The band gap of pentasilver orthoperiodate (Ag₅IO₆) (1.4 eV) is narrower than that of antimony sulphoiodide (SbSI) (1.84 eV). Lithium iodide is an insulator with a band gap of approximately 6.1 eV. Bi₄BrI₃O₄ is a semiconductor. Its band gap is 1.78 eV.